Reported measurements

## TiSe2 (P-3m1): Hf fraction x in Ti1-xHfxSe2 at which the charge-density-wave (superlattice) transition of TiSe2 is completely suppressed; its resistivity anomaly appears only for x below this (measured from 20 to 290 K)
Lab-measured results
value: 0.4 Hf fraction x on the Ti site